By experiment, one obtains for B13C2 (R-3m, along c, 293 to 708 K) a linear thermal expansion coefficient of 4.4 10⁻⁶/K.
Measurements on Pd2Si (P-62m, powder, in the basal plane, 295 to 1073 K) yield a linear thermal expansion coefficient of 19.4 10⁻⁶/K.
Measurements on BaBPO5 (P3221, along c, 323 to 573 K) yield a linear thermal expansion coefficient of 7.82 10⁻⁶/K.
Measurements on Ta0.5Hf0.5C0.94 (Fm-3m, 95.7% dense, 298 to 2273 K) yield a linear thermal expansion coefficient of 7.41 10⁻⁶/K.
By experiment, one obtains for InI (Cmcm, along b, 298 to 498 K) a linear thermal expansion coefficient of 36 10⁻⁶/K.
Measurements on Co0.8Ni0.2Zr2 (I4/mcm, 303 to 573 K) yield a linear thermal expansion coefficient of 12.3 10⁻⁶/K.
Measurements on SiO2 (P3121, in the basal plane, 293 K) yield a linear thermal expansion coefficient of 13.55 10⁻⁶/K.
By experiment, one obtains for GaP (F-43m, 300 K) a linear thermal expansion coefficient of 4.89 10⁻⁶/K.
By experiment, one obtains for AlN (P63mc, along c, 300 K) a linear thermal expansion coefficient of 2.227 10⁻⁶/K.
Measurements on MoPb2O5 (C2/m, powder, along c, 298 to 1073 K) yield a linear thermal expansion coefficient of 40 10⁻⁶/K.
Measurements on BaGa4Se7 (Pc, along c, 293 to 573 K) yield a linear thermal expansion coefficient of 11.7 10⁻⁶/K.
Measurements on Mo0.751V0.249 (Im-3m, 293 to 1073 K) yield a linear thermal expansion coefficient of 6.56 10⁻⁶/K.
Measurements on HgS (P3221, along c, 293 to 473 K) yield a linear thermal expansion coefficient of 18.8 10⁻⁶/K.
Measurements on Ti (P63/mmc, 293 K) yield a linear thermal expansion coefficient of 8.3 10⁻⁶/K.
Measurements on Ta0.2Hf0.8C0.94 (Fm-3m, 87% dense, 298 to 2273 K) yield a linear thermal expansion coefficient of 7.59 10⁻⁶/K.
By experiment, one obtains for MnCo3 (Fm-3m, 295 K) a linear thermal expansion coefficient of 14.04 10⁻⁶/K.
Measurements on PtSn4 (Ccce, along c, 298 K) yield a linear thermal expansion coefficient of 12.65 10⁻⁶/K.
Measurements on MgB2 (P6/mmm, powder, along c, 250 K) yield a linear thermal expansion coefficient of 11.4 10⁻⁶/K.
By experiment, one obtains for LaInO3 (Pnma, polycrystal, 300 to 1100 K) a linear thermal expansion coefficient of 8.4 10⁻⁶/K.
Measurements on Ba (Im-3m, 298 K) yield a linear thermal expansion coefficient of 20.6 10⁻⁶/K.
Measurements on TiO2 (P42/mnm, powder, in the basal plane, 298.15 K) yield a linear thermal expansion coefficient of 7 10⁻⁶/K.
Measurements on ZrH2 (I4/mmm, polycrystal, along c, 297 to 573 K) yield a linear thermal expansion coefficient of 30.6 10⁻⁶/K.
Measurements on ZnSb (Pbca, powder, orthorhombic ZnSb, along b, 300 K) yield a linear thermal expansion coefficient of 12.5 10⁻⁶/K.
Measurements on SrLiAlF6 (P-31c, in the basal plane, 295 K) yield a linear thermal expansion coefficient of 18.8 10⁻⁶/K.
Measurements on Al0.59Sc0.41N (P63mc, in the basal plane, 298 to 673 K) yield a linear thermal expansion coefficient of 4.29 10⁻⁶/K.
Measurements on CuGe2P3 (F-43m, 297 to 1103 K) yield a linear thermal expansion coefficient of 8.2 10⁻⁶/K.
Measurements on Pt0.795Rh0.205 (Fm-3m, 293 K) yield a linear thermal expansion coefficient of 8.846 10⁻⁶/K.
Measurements on GeSb2Te4 (R-3m, 21-layer polytype, 295 K) yield a linear thermal expansion coefficient of 16.7 10⁻⁶/K.
Measurements on Dy2O3 (Ia-3, polycrystal, 298 to 1273 K) yield a linear thermal expansion coefficient of 8.13 10⁻⁶/K.
Measurements on Co0.7Ni0.3Zr2 (I4/mcm, along c, 303 to 573 K) yield a linear thermal expansion coefficient of -3 10⁻⁶/K.
Measurements on Sb (R-3m, in the basal plane, 295 K) yield a linear thermal expansion coefficient of 7.68 10⁻⁶/K.
By experiment, one obtains for PtSn4 (Aea2, along b, 298 K) a linear thermal expansion coefficient of 12.41 10⁻⁶/K.